Gap
- CeMg2: 0 eV
- HgMg: 0 eV
- cesium magnesium trichloride: 8.5 eV
- Hg3Mg5: 0 eV
- MgAl: 0 eV
- LaMg2: 0 eV
- Mg3Sb1.1Bi0.9: 0.24 eV
- magnesium dititanate: 3.6 eV
- Ca0.999Eu0.001MgSi2O6: 7.9 eV
- magnesium germanium diphosphide: 2.0 eV